| Crystal | $E_g$ (eV) |
|---|---|
| Cs3Bi1.34Sb0.66Br9 | 2.49 |
| BaBrI | 5.58 |
| Bi₂BrIO₂ | 1.86 |
| CsSnBr2.01Cl0.99 | 2.1 |
| Rb₃Sb₂Br₉ | 2.48 |
| Cs₂AgBr₂I | 3.53 |